Li4GeS4 possesses a bandgap of approximately 4.13 eV.

LiLuF4 (Eg = 11.0 eV) is an insulator.

Eg(Li2PtO3) = 2.3 eV.

For Li2CdSnSe4, the bandgap is 2.2 eV.

LiCu3TiTe4 is known to have a bandgap of approximately 1.34 eV.

LiNb0.25Ta0.75O3 is a wide-gap material. Its bandgap is 4.18 eV.

LiGa2Rh is metallic, so its bandgap is 0 eV.

It takes around 10.4 eV to lift an electron across the bandgap of LiSrAlF6.

For LiLu(MoO4)2, Eg = 3.58 eV.

Li2Cd3(SeO3)4 has a 4.88 eV bandgap.